It takes 2.7 eV to lift an electron across the bandgap of Bi2MoO6.

The accepted value for the bandgap of AgBi(PSe3)2 is 1.4 eV.

Another example is Mg3Sb1.2Bi0.8, with a bandgap of 0.24 eV.

Take the bandgap of CuBiS2 to be 1.65 eV.

Consider Bi2Te2.1Se0.9, which has a bandgap of approximately 0.33 eV.

The bandgap of Bi2Te1.584S1.416 is 0.2 eV.